Values from experiment

| composition | value [K], experimental |
|---|---|
| CrGeTe3 (R-3, film, 3 layers): Ferromagnetic transition temperature of a three-layer sheet in a 0.065 T perpendicular field (it rises to 49 K in 0.3 T) | 35 |
| MnSi (P213, polycrystal): Helimagnetic ordering temperature of MnSi with 10.5% of the Si replaced by Ge, from magnetization in 100 Oe; raised from 29.5 K in pure MnSi | 42.3 |
| MnSe (F-43m, film): Magnetic ordering temperature of zinc-blende MnSe layers strained by ZnTe in ZnTe/MnSe superlattices: below it the Mn spins form an incommensurate helical antiferromagnetic (helimagnetic) phase | 70 |
| Ca(FeAs)2 (I4/mmm): Antiferromagnetic (spin-density-wave) ordering temperature, on warming, of CaFe2-xNixAs2 with x = 0.015 (0.75% of Fe replaced by Ni); 172 K when undoped | 151 |
| AgCrS2 (R3m, powder): Neel temperature (approximate): onset of antiferromagnetic order on cooling, with double ferromagnetic stripes coupled antiferromagnetically within each Cr plane | 41 |
| GdNi5 (P6/mmm): Ferrimagnetic compensation temperature (Gd and Co/Ni sublattice moments cancel) of annealed GdCo2Ni3, 40% of Ni replaced by Co, in 12 kOe | 380 |
| BaTiO3 (R3m, nanostructure): Ferroelectric ordering temperature (very diffuse, near-relaxor rhombohedral to cubic transition, permittivity maximum) of nanograined BaTiO3 with 20% of Ti replaced by Hf; lowered from 385 K in the undoped ceramic, partly by the 57 nm grain size | 275 |
| Ba(AsRu)2 (I4/mmm): Approximate temperature of the combined antiferromagnetic (spin-density-wave) and structural transition in Ba(Fe,Ru)2As2 with about 75% of the Ru replaced by Fe (137 K in BaFe2As2) | 50 |
| V2O3 (R-3c): Néel temperature of incommensurate spin-density-wave antiferromagnetic order in metallic corundum V2-yO3 with V vacancies, y = 0.017 (the vacancies suppress the insulating phase) | 9.5 |
| FeAgO2 (P63/mmc, powder): Second magnetic transition temperature of 2H-AgFeO2 powder: on cooling, the collinear spin-density wave gives way to a ferroelectric incommensurate spiral (cycloid plus proper screw) propagating within the triangular Fe planes, which coexists with a minor proper-screw phase | 11 |
| MnAl (P4/mmm, polycrystal): Ferromagnetic Curie temperature of L10 Mn54.5Al45.5-xGax with all the Al replaced by Ga (x = 45.5), reached by an almost linear fall with Ga content from 644 K at x = 0 | 578 |
| ZrO2 (P21/c, polycrystal): Start temperature on cooling (Ms) of the tetragonal-to-monoclinic martensitic transformation in ZrO2 with 2% of Zr replaced by Gd (2 mol% GdO1.5); it falls as Gd is added | 1003 |